Bi₂K is a metallic conductor, and has no band gap.

The band gap in Ba₂BiInS₅ amounts to about 1.55 eV.

Bi(SbTe₂)₃ is characterized by a band gap of approximately 0.17 eV.

BiNa is a metallic conductor, and has no band gap.